Values from experiment

composition, source, value [A]
"Mn4Al11 (P-1): Shortest distance between M2 metal sites (each 51% Cr, 49% Mn) in Mn4Al11 with 43.5% of the Mn replaced by Cr (Mn2.26Cr1.74Al11). The source quotes 3.053 A from earlier work for undoped Mn4Al11", measured, 2.98
"AlNi3 (Pm-3m, polycrystal, 297 K): Re-Ni nearest-neighbour bond length around Re in Ni3Al with 2 at.% Re, at 297 K, fitted with Re on the Al site (12 Ni neighbours; the EXAFS alone does not exclude the Ni site). The nearest-neighbour distance in pure Ni3Al is 2.526 A", measured, 2.5
"Al2O3 (R-3c): Mean distance from dilute Fe3+ substituting for Al in corundum (1500 wt ppm Fe) to its four nearest Al neighbours, longer than the Al-Al distances of 2.65 A (one, face-sharing) and 2.79 A (three, edge-sharing) in pure Al2O3", measured, 2.85
"SnS (Pnma, film): Length of the three short Sb-S bonds of Sb on a Sn site minus the host's Sn-S lengths (2.62 and 2.67 A), at 1.2% Sb; negative means shorter, uncertainty 0.02 A", measured, -0.15
"SrNbO3 (Pm-3m, powder): Longer edge c of the pseudo-tetragonal perovskite subcell of orthorhombic, octahedrally tilted SrNbO3; the tilting splits the cubic edge into a = 4.025 A and c = 4.032 A. Neutron data on this form fit Cmcm and Pnma equally well, and the authors chose Pnma for its smaller cell; the subcell does not depend on that choice", measured, 4.032
"CdO (Fm-3m, powder, 295 K): Nearest-neighbour Cd-O distance in CdO with 60% of the Cd replaced by Ca, at room temperature (2.347 A in pure CdO)", measured, 2.368
"Ni(HO)2 (P-3m1, nanostructure): Fe-O bond length around Fe3+ substituting for Ni in beta-Ni(OH)2 with Fe:Ni = 1:5 (one metal atom in 6), before electrochemical oxidation; an absolute distance from a fit to Fe K-edge X-ray absorption data", measured, 2
"CN (Pnnm): Lattice constant b (middle axis, absolute value) of Pnnm CN under a pressure of 72 GPa", measured, 3.7841
"GeTe (R3m, powder, 295 K): In-plane lattice constant of the doubled hexagonal cell (twice the standard a) at room temperature with 60% of Ge replaced by Sn, up from 8.332 Å in undoped GeTe", measured, 8.779
"Bi2TeSe2 (R-3m, powder): lattice constant c (hexagonal axes) of the R-3m phase compressed to 1.8 GPa (29.1356 A at 0.4 GPa)", measured, 28.768
"GaN (P63mc, film): Length of the basal Sc-N bonds (X-ray polarisation perpendicular to c) in wurtzite ScxGa1-xN at x = 0.012; the matching Ga-N bond in pure GaN is 1.947 A", measured, 2.046
"BiI (C2/m, 135 K): Lattice constant a of alpha-Bi4I4 (C2/m, double-layer stacking) at 135 K; the same crystal as beta-Bi4I4 (C2/m, single-layer stacking) at 302 K has 14.3592 A, 0.185 A longer, thermal expansion included", measured, 14.175